Cu6Ge6O18 is a wide-gap material. Its energy gap is 3.47 eV.

ZrGeTe4 exhibits an energy gap of 0.5 eV.

AlGe2 is a metal, with no energy gap.

CeCrGe3 has no energy gap: it is a metal.